The gap is 1.28 eV for YMnO₃, 1.7 eV for YBa₂Cu₃O₆, 0 eV for IrSiY and 0 eV for YIn₃.